Values from experiment

When MnSi (P213) is measured, the bulk modulus is 167 GPa.
When Bi (R-3m, at 4.2 K, from ultrasonic wave velocities, on a single crystal) is measured, the bulk modulus is 34.2 GPa.